[lab-measured] LaAlO3 (R-3c, 10 K): Photon energy at the peak (approximate) of the broad sub-gap photoluminescence band assigned to oxygen vacancies in LaAlO3; an emission energy, not a level measured from a band edge (the absorption edge is at about 5.6 eV): value = 2.8 eV
[lab-measured] TaC (Fm-3m): Activation energy for carbon diffusion through vacant carbon sites in cubic TaC, at the stoichiometric end of the composition range: a positive barrier of 3.6 +/- 0.1 eV, from an Arrhenius fit over about 1700-2200 C. It is a diffusion barrier, not a vacancy formation energy: value = 3.6 eV
[lab-measured] GaCuO2 (R-3m, film): Height above the valence-band top of a new state, attributed to a defect level, seen in CuGaO2 with 20% of the Ga (not Cu) replaced by Cr: value = 0.17 eV
[lab-measured] CdTe (F-43m): Position of the Ge2+/Ge3+ (0/+) deep donor level in Ge-doped CdTe, measured upward from the valence band top (approximate; dilute doping): value = 0.6 eV
[lab-measured] C (R-3m, film, 1 layer): Increase in the work function of monolayer graphene on doping with 3.4 at% Si, relative to undoped graphene, both on copper (positive means the Si-doped sheet is higher): value = 0.13 eV
[lab-measured] AlCuS2 (I-42d): Photon energy of the lower of two strong absorption bands that Fe doping adds inside the gap of CuAlS2, assigned to charge transfer involving Fe 3d orbitals (Fe amount and site not stated in the abstract): value = 1.3 eV
[lab-measured] Fe (Im-3m, powder): Interaction (binding) energy of a pair of Re atoms in bcc Fe with 2 at.% Re (positive = repulsive), for an atomic distribution frozen in at about 700 K: value = 0.0461 eV
[lab-measured] FePSe3 (R-3): Activation energy Ea of the resistivity of FePSe3 under 6.0 GPa of hydrostatic pressure, just below its insulator-metal transition, from rho ~ exp(Ea/kT) above 250 K (a transport energy, not an optical gap; down from 0.24 eV at 2.0 GPa): value = 0.11 eV
[lab-measured] InP (F-43m): Bowing parameter b of the direct gap of In1-xGaxP at low temperature, E0(x) = (1-x)E0(InP) + xE0(GaP) - b x(1-x); positive b means the gap rises with Ga less than linear interpolation gives: value = 0.42 eV
[lab-measured] SiO2 (Fd-3m): Intrinsic optical absorption threshold of SiO2 in the rutile structure (stishovite), unchanged from 290 to 450 K; the threshold itself, not a shift from Fd-3m cristobalite: value = 8.75 eV
[lab-measured] KZnF3 (Pm-3m, 10 K): Photon energy of the zero-phonon emission line (6s6p 3Γ1u to 6s2 ground state) of isolated Tl+ ions replacing K+ in KZnF3, at 10 K, with 0.5 wt% Tl in the growth charge; a transition within the Tl+ centre, not the host's band gap: value = 5.723 eV
[lab-measured] TiO2 (I41/amd, powder): Band gap of rutile TiO2 from the room-temperature absorption edge, against 3.15 eV for anatase measured the same way; the change from anatase to rutile lowers the gap by 0.15 eV (error 0.05 eV on each gap): value = 3 eV
[lab-measured] WO3 (P21/c, film): Optical band gap of hexagonal WO3 (P6/mmm type, JCPDS 75-2187), against 2.72 eV for room-temperature monoclinic WO3 made by the same route: value = 2.88 eV
[lab-measured] AlGaAs2 (F-43m): Activation energy for thermal emission of an electron from the ground state of the Se DX centre in Se-doped AlxGa1-xAs (a barrier, positive; tabulated for the alloy with no Al fraction stated): value = 0.28 eV
[lab-measured] ZnSnP2 (I-42d, powder): Band gap (the value itself, not a shift) of chalcopyrite ZnSnP2 with many paired Zn-on-Sn and Sn-on-Zn antisites: long-range order parameter 0.54, Zn on 25.5% of Sn sites by Rietveld refinement; lowered from 1.60 eV at order parameter 0.94: value = 1.37 eV
[lab-measured] Zr (P63/mmc, film, 295 K): Work function of the bare surface of a polycrystalline Zr film, an average over its exposed faces and not that of any one face (absolute value, ±0.1 eV): value = 4.05 eV